Gap
- NiOOH: 1.75 eV
- sodium nitrite: 3.14 eV
- Sr4V2(Se2O7)3: 2.66 eV
- magnesium molybdate: 4.97 eV
- K6Sb12O18(SbS3)2: 2.25 eV
- LuGG: 5.53 eV